What is the band gap of AgAlP2Se6? It is 2.42 eV.

The band gap is 2.42 eV in CsAgCdS2, against 2.18 eV in AgGaO2 (β).

Ba3In2Ag2Se2O5 ($E_g$ = 1.44 eV) is a semiconductor.

KAg2PS4 has a 2.92 eV band gap.

The band gap of Ag2In2SiSe6 is 1.68 eV.